ScCuS2
Band gap: 2.05 eV

Cu2.10Zn1.02Ge0.77Si0.20Se4
Band gap: 1.41 eV

CuRh2Se4
Band gap: 0 eV

Cu3O4V
Band gap: 1.17 eV

CuCo2O4
Band gap: 1.38 eV

Cu3YSe3
Band gap: 0.88 eV